- AgCrS2 (R3m, at 1.5 K, by neutron diffraction, on a powder, for Cr): ordered moment (lab-measured) 2.66 μB